Forbidden gap
- RbCuTeS3: 1.95 eV
- Cu2.10Zn1.02Ge0.77Si0.20Se4: 1.41 eV
- Cu2SiS3: 2.56 eV
- Ag3CuS2: 1.05 eV
- Ca2CuO2Cl2: 2.04 eV
- CuAlCl4: 4.39 eV
- LaOCuS: 3.1 eV
- Na3CuSnSe4: 2.07 eV
- EuCu2SiS4: 2.36 eV
- La5Ti2CuS5O7: 1.9 eV